compound & method & value [muB per Ni] \\
\hline
In2O3 (Ia-3, film, 300 K): Approximate ferromagnetic moment per Ni atom at 300 K in an In2O3 film with Ni replacing 5% of the In, grown on sapphire at 550 C (the largest among films grown at 550 to 650 C) & experiment & 0.7 \\